Table 4. Bandgap of some solids
Material	E_g (eV)
PbTe0.6Se0.35S0.05	0.31
TlSbSe2	0.82
Mo4Ru2Se8	1.3
Gd2SeO2	3.6